CsH3(SeO3)2 possesses a band gap of approximately 4.77 eV. BiSnSbO6's band gap is 2.83 eV.